Laboratory data

- CuBr2 (C2/m, powder, 300 K): Approximate contraction of each of the a and c axes (C2/m, both across the chains) under hydrostatic pressure, from 0.49 to 14.73 GPa at 300 K (positive means shorter): value (experimental) 12 %
- GaN (P63mc, film): Approximate share of Co atoms that sit on substitutional Ga sites, in GaN implanted to about 8 at% Co and annealed at 973 K: value (experimental) 77 %
- Bi2Se3 (R-3m): Expansion (positive) of the outermost Se-Bi interlayer spacing at the (0001) surface, relative to the bulk spacing of 1.578 A, after doping the surface with well under half a monolayer of carbon (thought to be interstitial); uncertainty 3 percentage points. The undoped surface shows +1.8 to +2.7%, and deeper spacings are unchanged: value (experimental) 11 %
- MgO (Fm-3m, (100) face): Relaxation of the clean MgO (001) surface: change of the mean first interlayer spacing as a percentage of the bulk spacing (negative is inward), uncertainty 0.35: value (experimental) -0.56 %
- CuBr2 (C2/m, 40 K): Relative increase of the two-magnon Raman peak energy at 40 K under hydrostatic pressure, from ambient pressure to 3.6 GPa (positive means it rises on compression): value (experimental) 60 %
- CaRuO3 (Pnma, film): Biaxial in-plane tensile strain at which the resistance is semiconducting at all measured temperatures (variable-range hopping; no gap value measured); films strained by 0.44% to 1.69% stay metallic: value (experimental) 3.2 %
- ZnO (P63mc, powder, 298 K): Approximate amount by which the MgO4 tetrahedron is smaller in volume than the ZnO4 tetrahedra, in wurtzite ZnO with 12.5% of Zn replaced by Mg (positive means the Mg tetrahedron is smaller): value (experimental) 6 %
- YVO4 (I41/amd, powder): Decrease of the c lattice constant as Sc replaces Y from x = 0 to x = 0.9 in Y0.98-xScxBi0.02VO4 (positive means contraction; about linear in x): value (experimental) 2.2 %